| Compound | Band-gap energy (eV) |
|---|---|
| ZnFe2O4 | 1.9 |
| Cs2ZnGe3Se8 | 2.31 |
| Zn0.11Cd0.89Se | 1.82 |
| LiZnN | 1.98 |
| MnZn(GeN2)2 | 2.6 |
| AgZnPS4 | 2.76 |